Band gap
- Lu0.5Sc0.5FeO3: 1.75 eV
- Sr2ScO3F: 5.38 eV
- Sc3FeC4: 0 eV
- PrScO3: 4.74 eV
- AgScO2: 3.8 eV
- Sr3Sc2Cu2Se2O5: 2.9 eV